{"formula": "WS2 (P63/mmc, film, 3 layers): Shift of the in-plane E Raman mode (near 355 cm-1) of trilayer WS2 per 1% of biaxial in-plane tensile strain, from a linear fit up to 1.3% (±0.1; negative means the mode softens under tension)", "source": "lab-measured", "value [cm-1 per % strain]": -6.8}
{"formula": "As (Cmce, film, 15.8 nm): Slope of the in-plane Ag2 Raman mode (about 254 cm-1) of black arsenic with uniaxial strain along the armchair direction ([001] in Cmce), fitted on the compressive side, 0 to -0.31%. Positive strain is tensile, so the mode softens on compression", "source": "lab-measured", "value [cm-1 per % strain]": 0.58}
{"formula": "Te (P3221, film): Increase of the upper E Raman frequency (E2, about 142 cm-1) of a Te flake per 1% of uniaxial (not biaxial) compressive strain along the in-plane c axis; a positive value is a blue shift. Strain along the in-plane a axis gave no measurable shift", "source": "lab-measured", "value [cm-1 per % strain]": 0.9}